Table 6. Band gap of some solids
Material	Eg (eV)
PbTe0.45Se0.35S0.2	0.34
Ag2Te	0.06
BiCuTeO	0.4
ZnIn2Te4	1.4
Cu0.88Ag0.1InTe2	0.96
GeBi4Te7	0.21
GaTe0.65Se0.35	1.8
CdGa4Sb4Te	0.8
In4Te3	0.48
CrTe	0